formula, source, value [% of W atoms]
"Si3W5 (I4/mcm): Solubility limit of Re on the W sites of tetragonal W5Si3: the largest share of W that Re can replace (x = 1 in W5-xRexSi3), from structural analysis; the lattice shrinks anisotropically as Re is added", experimental, 20